| Material | Band-gap energy (eV) |
|---|---|
| Zn0.33Cd0.67Se | 1.99 |
| cadmium phosphide (Cd₃P₂) | 0.55 |
| cadmium(II) selenide | 1.74 |
| cadmium silicon phosphide (CdSiP₂) | 2.2 |
| CdYb₂S₄ | 2.5 |
| cadmium titanate | 2.8 |